By experiment, one obtains for Cu3BiS3 (P212121, film, optical absorption onset, 80 K) a smallest direct gap of 1.18 eV. By experiment, one obtains for Cu3AsS4 (Pmn21, optical and photocurrent spectra) a smallest direct gap of 1.44 eV. Measurements on NiMoO4 (C2/m, optical absorption, 295 K) yield a smallest direct gap of 2.99 eV. By experiment, one obtains for CuSbS2 (Pnma, film, orthorhombic chalcostibite, optical transmission) a smallest direct gap of 1.4 eV. Measurements on CaSe (Fm-3m, at an unstated temperature) yield a smallest direct gap of 4.9 eV. By experiment, one obtains for Bi2Te3 (R-3m, film, infrared ellipsometry, 10 K) a smallest direct gap of 0.17 eV. By experiment, one obtains for BaSbO3 (Fm-3m, powder, breathing-distorted cubic perovskite, diffuse reflectance spectroscopy, 300 K) a smallest direct gap of 2.54 eV. Measurements on CaO (Fm-3m, assigned to Γ though others put the least direct gap at X, at an unstated temperature) yield a smallest direct gap of 7.08 eV. By experiment, one obtains for Fe2O3 (R-3c, film, corundum, UV-Vis-IR absorption, 300 K) a smallest direct gap of 2.2 eV. Measurements on ZrNCl (R-3m, at an unstated temperature, by optical absorption) yield a smallest direct gap of 3.4 eV. By experiment, one obtains for Sn0.95Ag0.05O (P4/nmm, film, UV-Vis transmission) a smallest direct gap of 2.6 eV. By experiment, one obtains for SrZn2P2 (P-3m1, powder, diffuse reflectance) a smallest direct gap of 1.89 eV. By experiment, one obtains for Ga2O3 (R-3c, film, corundum (alpha), UV-Vis absorption) a smallest direct gap of 5.6 eV. Measurements on GeS (Pnma, photoreflectance, 20 K) yield a smallest direct gap of 1.7 eV. By experiment, one obtains for BAs (F-43m, zinc blende, spectroscopic ellipsometry, 300 K) a smallest direct gap of 4.12 eV. By experiment, one obtains for CaSe (Fm-3m) a smallest direct gap of 4.9 eV.